Experimental results

Experiments find that ZrMoFe (P63/mmc, 99.2% dense) has a transverse speed of sound of 2.608 km/s. Experiment gives Mg2SiO4 (Imma) a transverse speed of sound of 5.75 km/s.